CsSn2Br5 is characterized by a band gap of 3.3 eV. The valence and conduction bands of Gd2SnSe5 are separated by around 1.7 eV. For Cs2Ag2SnS4, E_g = 2.72 eV. U3Cu3Sn4 is a metal, with no band gap.